Band gap
- NdS: 0 eV
- Nd4InSbS9: 2.12 eV
- Sb2S3: 1.7 eV
- RbBiGeS4: 2.23 eV
- CuInS0.8Se1.2: 1.09 eV
- AgBi3S5: 0.6 eV
- CsTaGeS5: 1.99 eV
- Rb2Gd4Cu4S9: 1.94 eV
- EuS: 1.65 eV
- Hg3S2Cl2: 2.56 eV